Band gap
- dysprosium chromite: 3.28 eV
- DyMn2O5: 1.78 eV
- Dy4GaSbS9: 2.58 eV
- DyOBr: 5.41 eV